{"formula": "Th2Pd (I4/mcm)", "source": "experimental", "unit cell": "a = 7.33 Å, c = 5.93 Å, 26.6 Å³ per atom"}
{"formula": "ThMn2Si2 (I4/mmm)", "source": "experimental", "unit cell": "a = 4 Å, c = 10.45 Å, 16.7 Å³ per atom"}
{"formula": "Ce3ONSe2 (C2/m)", "source": "experimental", "unit cell": "a = 24.81 Å, b = 4.07 Å, c = 9.53 Å"}
{"formula": "BaTiSi3O9 (P-6c2, benitoite, low-pressure hexagonal, 294 K)", "source": "experimental", "unit cell": "a = 6.64 Å, c = 9.75 Å"}
{"formula": "C2H3PO3 (P-1, 120 K)", "source": "experimental", "unit cell": "10.3 Å³ per atom"}
{"formula": "Ni3Se2 (R32)", "source": "experimental", "unit cell": "a = 6.03 Å, c = 7.25 Å, 15.2 Å³ per atom"}
{"formula": "CaGe0.4Si0.6O3 (P-1)", "source": "experimental", "unit cell": "a = 7.13 Å"}
{"formula": "V1.04Te2 (C2/m)", "source": "experimental", "unit cell": "a = 18.98 Å, b = 3.59 Å, c = 9.07 Å"}
{"formula": "Nd3IrO7 (P21/c)", "source": "experimental", "unit cell": "13.8 Å³ per atom"}
{"formula": "SrU(SeO4)2 (P-1, 193 K)", "source": "experimental", "unit cell": "a = 5.67 Å, b = 6.76 Å, c = 11.26 Å"}
{"formula": "CuAlTe2 (I-42d)", "source": "experimental", "unit cell": "a = 5.97 Å, c = 11.8 Å"}
{"formula": "Ba5Si8O21 (C2/c)", "source": "experimental", "unit cell": "15.5 Å³ per atom"}